Cs3Bi1.6Sb0.4Br9 exhibits an energy gap of 2.52 eV. For Cs3Sb0.96Bi1.04Cl9, E_g = 2.83 eV. The energy gap of Ni₃Bi₂S₂ is 0 eV, as it is metallic. For PbBi0.4Sb1.6Te4, the energy gap is around 0.16 eV. E_g(Bi2Te1.6S1.4) = 0.2 eV. The energy gap of BiCoO₃ is about 1.7 eV. For ZnBi₁₂O₂₀, the energy gap is about 2.69 eV. What is the energy gap of Mn(BiTe₂)₂? It is about 0.17 eV. For BiOBr0.125I0.875, the energy gap is 1.75 eV. Take the energy gap of TbV₂BiO₈ to be about 2.62 eV.